For CuCrSnSe4, the band gap is 0.5 eV.

Consider CuIn0.88Ga0.12Se2, which has a band gap of about 1.02 eV.

The band gap of SnSe0.7Te0.3 (0.64 eV) is narrower than that of Ho4O4Se3 (1.34 eV).

Tl2SnSe3 has a 1.3 eV band gap.

TaSe2 has a band gap of 0 eV. It is a metal.